RbEr2AsS7 has a wider bandgap (2.42 eV) than BaPrCuS3 (2.1 eV). KEuGeS4 has a bandgap of 1.71 eV. Rh2S3 is known to have a bandgap of approximately 0.8 eV.